Experimental results

As measured, NaFeBP2O11 (P6122, 293 K) is found to have a unit cell of a = 9.467 Å, c = 15.861 Å, 12.82 Å³ per atom.
Mn3PdN0.89 (Pm-3m, 10 K) was studied experimentally, and its unit cell equals a = 3.982 Å.
As measured, CuH9C4SCl (P21/c, 100 K) is found to have a unit cell of 9.72 Å³ per atom.
NH10PbC3O3I3 (C2, 293 K) was studied experimentally, and its unit cell equals 15.68 Å³ per atom.
CeAgSb2 (P4/nmm, tetragonal ZrCuSi2 type) was studied experimentally, and its unit cell equals a = 4.363 Å, c = 10.699 Å.
As measured, CeMnSbO (P4/nmm) is found to have a unit cell of a = 4.218 Å, c = 9.517 Å.
As measured, GaN0.9856O0.0144 (P63mc) is found to have a unit cell of c = 5.186 Å.
As measured, C26H16O2 (P21/c, 296 K) is found to have a unit cell of a = 17.914 Å, b = 7.661 Å, c = 6.658 Å.
KUF6 (C2/m, powder, 295 K) was studied experimentally, and its unit cell equals c = 5.612 Å.
As measured, KNbO3 (Pm) is found to have a unit cell of 13.00 Å³ per atom.
SmSb0.93Te1.07 (P4/nmm) was studied experimentally, and its unit cell equals a = 4.298 Å, c = 9.263 Å.
Ba4NaAuO8 (I4/mmm) was studied experimentally, and its unit cell equals a = 5.939 Å, c = 15.393 Å, 19.39 Å³ per atom.
Eu3Cu8Sn4 (P63mc, 293 K) was studied experimentally, and its unit cell equals a = 9.251 Å.
As measured, C7H4N2O2Se (P21, 273 K) is found to have a unit cell of 12.51 Å³ per atom.
As measured, Na2CdH4(SeO5)2 (P21/c) is found to have a unit cell of a = 6.003 Å, b = 13.343 Å, c = 5.778 Å.
As measured, CuAs2O4 (P42/mbc) is found to have a unit cell of a = 8.59 Å, c = 5.56 Å, 14.65 Å³ per atom.